Reported measurements

| composition | ordered moment [μB], measured |
|---|---|
| Na2PrO3 (C2/c, powder, monoclinic layered honeycomb, for Pr, 1.5 K) | 0.131 |
| NdFe3(BO3)4 (R32, powder, huntite type, trigonal, for Fe, 1.6 K) | 4.89 |